Bismuth selenide bromide (BiSeBr) possesses an energy gap of approximately 1.5 eV. For rubidium hexabromotellurate (Rb₂TeBr₆), the energy gap is 2.19 eV. E_g(Pb₇S₂Br₁₀) = 2.0 eV. Bi₂BrIO₂ has an energy gap of 1.86 eV.